BaSn(PO4)2 is a wide-gap material with a bandgap of 3.65 eV.

Going from TlBiP2S6 to Tl3PS4, the bandgap rises from 1.81 eV to 2.2 eV.

Consider MgTi2(PO5)2, which has a bandgap of approximately 3.37 eV.

The accepted value for the bandgap of Ca2P2O7 is approximately 8.3 eV.

MgGeP2 possesses a bandgap of around 2.0 eV.

Consider AsP, which has a bandgap of 0.23 eV.

Cs5P5Se12 exhibits a bandgap of 2.17 eV.

Li3InP2 possesses a bandgap of 1.99 eV.

SrZn2P2 is characterized by a bandgap of approximately 1.7 eV.